Co3Si is a metal, with no band gap. CoCl2 has a wider band gap (3.35 eV) than Ba2CoO2Ag2Se2 (1.49 eV). LuCoC2 has no band gap: it is a metal.